SrFe4As12 has no band gap: it is a metal.

The accepted value for the band gap of FeAgO2 is 1.82 eV.

PrFeO3's band gap is about 1.99 eV.

Ba3Fe2O5Cu2S2's band gap is around 1.03 eV.

Fe2TiO4 is a semiconductor whose band gap is approximately 2.12 eV.

With a band gap of 1.31 eV, ZnFe4CoO8 is a semiconductor.